Measured properties

Ho2O2Se (P-3m1, for Ho, along c) was studied experimentally, and its ordered moment equals 9.8 μB.
As measured, TbNi2B2C (I4/mmm, borocarbide, for Tb) is found to have an ordered moment of 7.78 μB.